Experimental results

compound, source, unit cell
"Rb3Cr2Cl9 (P63/mmc, 296 K)", experimental, "a = 6.988 Å, c = 17.633 Å"
"RbNaMgP2O7 (Pna21, 298 K)", experimental, "a = 14.716 Å, b = 5.161 Å, c = 9.514 Å, 15.06 Å³ per atom"
"Rb6U7W5O39 (P21, 293 K)", experimental, 17.19 Å³ per atom
"SN (P21/c, 295 K)", experimental, "a = 4.153 Å, b = 4.439 Å, c = 7.637 Å"
YGa2Ni3 (P6/mmm), experimental, "a = 8.7 Å, c = 4.115 Å, 14.99 Å³ per atom"
Sm2Si3O3N4 (P-421m), experimental, "a = 7.689 Å, c = 4.996 Å"
Fe2VAl (Fm-3m), experimental, a = 5.76 Å
HoNiO3 (Pnma), experimental, "a = 5.51 Å, b = 7.425 Å, c = 5.181 Å, 10.60 Å³ per atom"